RbZn4As3 is a semiconductor. Its energy gap is 0.58 eV. LaZnAsO exhibits an energy gap of 1.5 eV. With an energy gap of around 2.21 eV, ZnP2 (P41212) is a semiconductor. The valence and conduction bands of zinc diarsenide (ZnAs2) are separated by 0.92 eV. Sr2ZnO2Cl2 has a wider energy gap (3.66 eV) than Na6ZnS4 (3.47 eV). ZnGeGaN3 is a wide-gap material with an energy gap of about 3.03 eV. Take the energy gap of Cu2ZnSn0.8Si0.2Se4 to be approximately 1.3 eV. Zinc metatitanate possesses an energy gap of around 3.1 eV. For Cu1.85Zn0.66Cd0.44SnS4.1, the energy gap is 1.41 eV.